GeIrZr is a metal ($E_g$ = 0 eV). For Ba₃Zr₂S₇, $E_g$ = 1.28 eV. ZrRuAs is a metallic conductor, and has no bandgap. BaZr0.8Sn0.2O3 is a wide-gap material with a bandgap of around 4.5 eV. Another example is ZrO₂, with a bandgap of approximately 5.8 eV. For ZrIrSb, $E_g$ = 1.9 eV.